ThRh3 is a metallic conductor, and has no band gap. CeBRh3 is metallic, so its band gap is 0 eV. How wide is the band gap in RhSe3? It's 0.7 eV. For CuRh2Se4, the band gap is zero. For Ti2Rh, the band gap is zero. The valence and conduction bands of LuRhO3 are separated by 2.2 eV.